Ag2SnTe3
Band-gap energy: 0.08 eV

Bi2Te2S
Band-gap energy: 0.22 eV